TiSnO3 possesses an energy gap of about 1.82 eV. It takes about 1.7 eV to lift an electron across the energy gap of SnWO4 (α). Consider Ga4SnSe7, which has an energy gap of around 2.55 eV. MgSnN2 is a semiconductor whose energy gap is 2.3 eV. The energy gap of KInSnS4 (2.3 eV) is narrower than that of Cs2Sn2S6 (2.44 eV). The accepted value for the energy gap of SnS1.76Se0.24 is around 1.95 eV. The conduction band of Cs2SnCl2.97Br3.03 lies about 3.59 eV above its valence band. The energy gap of SnMo6S8 is 0 eV, as it is metallic. Na2ZnSnS4 is a wide-gap material. Its energy gap is approximately 3.1 eV.